The band gap in NaYbS2 amounts to 2.7 eV. What is the band gap of Tl2S5? It is 1.5 eV.